Measured properties

Task: give the experimental result for C8H18 (P-1).
Answer: highest zone-centre phonon 2955 cm⁻¹

Task: give the experimental result for Si(Bi3O5)4 (I23).
Answer: highest zone-centre phonon 827 cm⁻¹

Q: What highest zone-centre phonon has been measured for LiAlH4 (P21/c)?
A: 1837 cm⁻¹.

Q: What highest zone-centre phonon has been measured for P (Cmce, few layer, orthorhombic black phosphorus (A17), 300 K)?
A: 468 cm⁻¹.

Q: What highest zone-centre phonon has been measured for CuTe2I (P21/c, powder)?
A: 172 cm⁻¹.

Q: What highest zone-centre phonon has been measured for InCuO2 (R-3m, 3-layer polytype, powder)?
A: 678 cm⁻¹.

Q: What highest zone-centre phonon has been measured for GdInO3 (P63cm, powder)?
A: 607 cm⁻¹.

Q: What highest zone-centre phonon has been measured for K2V3O8 (P4bm, fresnoite)?
A: 972 cm⁻¹.

Q: What highest zone-centre phonon has been measured for BaC2 (I4/mmm, powder)?
A: 1832 cm⁻¹.

Task: give the experimental result for Sr2CuTeO6 (I4/m, polycrystal, 295 K).
Answer: highest zone-centre phonon 750.6 cm⁻¹

Task: give the experimental result for Rb2KDy(VO4)2 (P-3m1).
Answer: highest zone-centre phonon 935 cm⁻¹

Task: give the experimental result for Na2S2 (P63/mmc, powder).
Answer: highest zone-centre phonon 450 cm⁻¹